Table 2. Bandgap of some solids
Material	E_g (eV)
Cu0.59Ga0.575Ge0.42S2	2.41
Li0.5Ag0.5GaSe2	2.2
GaSb	0.7
Ga2O3 (β)	4.85